formula & method & linear thermal expansion coefficient [10⁻⁶/K] \\
\hline
LaCr0.85Mg0.15O3 (Pnma, 298 to 559 K) & experiment & 8.8 \\
CsAlSiO4 (Pna21, powder, along a, 273 K) & experiment & 47.46 \\
Nb2SnC (P63/mmc, powder, along c, 298 to 1073 K) & experiment & 14.5 \\
Cu2PHO5 (Pnnm, along a, 298 to 748 K) & experiment & 6.6 \\